AsRh has a bandgap of 0 eV. It is a metal.

The bandgap is 2.01 eV in Ca₅As₂(NH)₂, against 0.4 eV in IrAsSb.

For uranium diarsenide (UAs₂), the bandgap is zero.

KHgAs exhibits a bandgap of 0.14 eV.

AsOsZr is a metallic conductor, and has no bandgap.